Ta3PbS6 has a band gap of 0 eV. It is a metal. Potassium lead chloride (KPb2Cl5) is a wide-gap material. Its band gap is approximately 4.79 eV. Going from barium orthoplumbate to Li2PbGeS4, the band gap rises from 1.7 eV to 2.41 eV.